KLaTiO4 is known to have a band gap of 4.09 eV. The accepted value for the band gap of lead hafnate (PbHfO3) is around 3.4 eV. The conduction band of lithium metavanadate lies about 3.1 eV above its valence band. It takes approximately 3.66 eV to lift an electron across the band gap of Nd3WO6Cl3.